| Material | Bandgap (eV) |
|---|---|
| Mg2GeSe4 | 2.02 |
| MgNb2O6 | 4.2 |
| Hg3Mg5 | 0 |
| HgMg | 0 |
| LaMg2 | 0 |
| Zn0.95Mg0.05O | 3.26 |